The valence and conduction bands of hafnia (HfO2) are separated by around 5.8 eV. With a band gap of 1.35 eV, HfS0.51Se1.49 is a semiconductor. Hafnium chloronitride is a wide-gap material with a band gap of 3.5 eV. BaHf0.64Zr0.36S3 is known to have a band gap of 1.96 eV. BaHf0.54Zr0.46S3 has a 1.94 eV band gap. Hafnium diboride is metallic, so its band gap is 0 eV.